- NiAs (P63/mmc, powder): Lattice constant b of the orthorhombic Cmc21 superstructure of NiAs at room temperature (sqrt(3) times a of the hexagonal P63/mmc subcell): value (measured) 6.267 A
- NaAlSi (P4/nmm, powder, 295 K): Lattice constant c at 0.25 GPa and room temperature (absolute value; lowest point of a diamond-anvil compression run, in which c falls with pressure): value (measured) 7.4 A
- Nb3Sn (Pm-3n, polycrystal): Distance from a Ta dopant on the Nb site to its 2 nearest Nb neighbours along the chain, in Nb3Sn with 3.52 at.% Ta and 23.4 at.% Sn (Nb-Nb in undoped Nb3Sn by the same method: 2.645 Å): value (measured) 2.67 A
- LiFeAs (P4/nmm, 90 K): Lattice constant a of LiFeAs at 90 K in its observed state without magnetic order (no magnetic or structural transition on cooling); the value itself, not a change: value (measured) 3.7703 A
- Ag2Te (P21/c, powder): Lattice constant c of the P21/c cell (beta 123.79 degrees) under 1.2 GPa of hydrostatic compression: value (measured) 8.96 A
- C2H8N2 (P21/c, 293 K): Lattice constant a of the pressure-frozen P21/c polymorph of 1,2-diaminoethane (later named phase III, distinct from the ambient-pressure form) under 0.3 GPa at 293 K: value (measured) 5.031 A
- InTe (I4/mcm, powder, 80 K): Ga-Te nearest-neighbour bond length in In0.8Ga0.2Te at 80 K; Ga has four Te neighbours and sits on the tetrahedral In(1) (In3+) site, not the 10-fold In(2) (In+) site; the tetrahedral In-Te bond in pure InTe is 2.821 A: value (measured) 2.643 A
- SnO2 (P42/mnm, powder, 295 K): Longer basal lattice constant a of CaCl2-type (Pnnm) SnO2 at 13.6 GPa and room temperature, just above the transition from rutile (the rutile starting material had a = 4.746 A at ambient pressure): value (measured) 4.6781 A
- FePSe3 (R-3): Lattice constant c (hexagonal axes) of R-3 FePSe3 under 4.4 GPa of hydrostatic pressure at room temperature (literature value at ambient pressure: 19.80 A): value (measured) 18.279 A
- HgS (P3121, powder): Hexagonal lattice constant c of cinnabar HgS under a pressure of 0.3 GPa: value (measured) 9.472 A
- InN (P63mc, film): Mean In-N nearest-neighbour bond length with 22.2% of the In in InN replaced by Ga (uncertainty 0.02 A; 2.15 A in pure InN): value (measured) 2.14 A
- Ni (Fm-3m): Nearest-neighbour bond length around Fe minus that around Ni in fcc Ni with 10 to 50 at.% Fe (positive means longer around Fe); upper end of the reported range of 0.01 to 0.02 Å: value (measured) 0.02 A
- ScPO4 (I41/amd): Mean (Sc,Y)-O bond length of the eightfold site with about 4% of the Sc replaced by Y, up from the 2.206 A quoted for pure ScPO4 (2.336 A in YPO4): value (measured) 2.21 A
- Nb3Sn (Pm-3n, polycrystal): Distance from a Ta dopant on the Nb site to its 4 Sn neighbours, in Nb3Sn with 3.52 at.% Ta and 23.4 at.% Sn (Nb-Sn in undoped Nb3Sn by the same method: 2.948 Å): value (measured) 2.95 A
- GaS (P63/mmc): (004) plane spacing, a quarter of the c axis, of GaS with 50% of its S replaced by Se; up from 3.87 A in undoped GaS: value (measured) 3.93 A
- Au (Fm-3m, 295 K): Cubic lattice constant of fcc gold compressed to a hydrostatic pressure of 10.1 GPa (ruby gauge, helium medium, room temperature), down from 4.078 Å at 0.2 GPa: value (measured) 4.009 A
- In2O3 (Ia-3, powder): Mean first-shell Sn-O bond length around Sn substituting for In, averaged over both cation sites, at 2.9 cation % Sn in air-annealed In2O3 (In-O in the same sample is 2.182 A): value (measured) 2.08 A
- AlNi3 (Pm-3m, polycrystal, 20 K): Re-Ni nearest-neighbour bond length around Re in Ni3Al with 2 at.% Re, at 20 K, fitted with Re on the Al site (12 Ni neighbours; the EXAFS alone does not exclude the Ni site). The nearest-neighbour distance in pure Ni3Al is 2.526 A: value (measured) 2.499 A
- In2Se3 (R3m, powder, 295 K): Lattice constant c (hexagonal axes, three quintuple layers) of R3m α-In2Se3 under 0.4 GPa of hydrostatic pressure at room temperature: value (measured) 28.397 A
- Ce (Fm-3m): Lattice constant b of orthorhombic Cmcm (alpha-uranium type) alpha'-Ce at 7.5 GPa and room temperature: value (measured) 5.8935 A
- KTaO3 (Pm-3m): Off-centre displacement of a substitutional Li+ ion from the ideal K site along <100> in Li-doped KTaO3: value (measured) 1.2 A
- Ba2BiSbO6 (R-3, powder, 295 K): Edge of the primitive rhombohedral R-3 cell (rhombohedral axes, not hexagonal) at room temperature with half of the Ba replaced by Sr (BaSrBiSbO6); it shrinks from 6.0351 A in undoped Ba2BiSbO6: value (measured) 5.9809 A
- Mn3Al10 (P63/mmc, 296 K): Ni-Al bond length from Ni on the normally empty 2d site (not an Al site) to its six nearest Al atoms (12k site), in Ni-doped Mn3Al10 of composition Al20Mn5.37Ni1.31 (4.9 at.% Ni) at 296 K: value (measured) 2.2956 A
- InTe (I4/mcm, powder, 80 K): Amount by which the Ga-Te bond in In0.8Ga0.2Te is shorter than the tetrahedral In(1)-Te bond of pure InTe (positive means shorter); Ga sits on the tetrahedral In(1) site, not the 10-fold In(2) site: value (measured) 0.18 A